Laboratory data

composition & method & unit cell \\
\hline
YTiO3 (Pnma, 293 K) & experiment & a = 5.679 Å \\
Cs2NaLaBr6 (P4/nbm) & experiment & c = 11.61 Å \\
Pb0.1Cd0.9I2 (P63mc, 4-layer polytype, 290 K) & experiment & a = 4.258 Å, c = 13.7 Å \\
Ba2TiGe2O8 (Cmm2) & experiment & a = 12.292 Å, b = 12.31 Å, c = 5.366 Å, 15.61 Å³ per atom \\
Mn2O3 (Ia-3) & experiment & a = 9.415 Å, 10.43 Å³ per atom \\
Cs3As5O9 (P31m) & experiment & a = 8.455 Å, c = 6.026 Å, 21.95 Å³ per atom \\
FeNiGe (P63/mmc, powder, 300 K) & experiment & a = 4.025 Å, c = 5.085 Å \\
PdTe0.91Bi0.09 (P63/mmc) & experiment & a = 4.161 Å, c = 5.67 Å \\